LaCl₃ exhibits a band gap of about 7.0 eV. The band gap of La₂S₃ is 2.8 eV. The band gap of LaI₂ is 0 eV, as it is metallic. CuLa₃GeS₇ (E_g = 2.57 eV) is a semiconductor. LaIrSi has no band gap: it is a metal. La₃Pd₄Ge₄ has a band gap of 0 eV. It is a metal.